KPb₂C₂O₆F is a wide-gap material. Its band gap is about 3.9 eV.

LiC₁₂ has no band gap: it is a metal.

For EuC₄O₄, E_g = 2.64 eV.

Nb₂CS₂ is a metallic conductor, and has no band gap.